formula	unit cell (experimental)
Fe3Se4 (C2/m)	17.70 Å³ per atom
CH4O2N5 (P21/c, 100 K)	8.52 Å³ per atom
KO2 (I4/mmm)	a = 4.033 Å, c = 6.699 Å, 18.16 Å³ per atom
CaH2O2 (P-3m1)	a = 3.596 Å, c = 4.928 Å, 11.04 Å³ per atom
Rh3Pb2S2 (R-3m, 293 K)	c = 13.784 Å
Rb2IrF6 (P-3m1, powder, trigonal, 295 K)	a = 5.978 Å, c = 4.799 Å
K3H(SeO4)2 (C2/c, powder, 295 K)	a = 14.97 Å, b = 5.907 Å, c = 10.139 Å
SrPbO3 (Pnma, powder)	b = 8.319 Å
Ge3Pb5O11 (P-6)	a = 10.19 Å, c = 10.642 Å, 16.79 Å³ per atom
C14H14Cl2HgN2O (P21/c, 296 K)	a = 12.827 Å, b = 7.754 Å, c = 18.21 Å
Ca2FeCuSeO3 (P4/nmm, powder)	a = 3.86 Å, c = 15.299 Å
BaLaGaO4 (P212121)	a = 5.912 Å, b = 7.271 Å, c = 10.044 Å, 15.42 Å³ per atom
LaBi2ClO4 (P4/mmm, powder)	a = 3.955 Å, c = 9.127 Å
LaCoPO (P4/nmm, powder, 295 K)	a = 3.966 Å, c = 8.365 Å
C20H12Cl12Cu2N4 (C2/c, 170 K)	a = 16.234 Å, b = 14.183 Å, c = 14.396 Å
Sr2TiO4 (I4/mmm, powder)	a = 3.885 Å, c = 12.59 Å